BaSn2S5 (E_g = 2.35 eV) is a semiconductor. For Ag2SnTe3, the band gap is 0.08 eV. The valence and conduction bands of Cs2SnI5.28Br0.72 are separated by 1.29 eV. It takes 1.7 eV to lift an electron across the band gap of Gd2SnSe5. LaSn3 is metallic, so its band gap is 0 eV. For CePt2Sn2, the band gap is zero.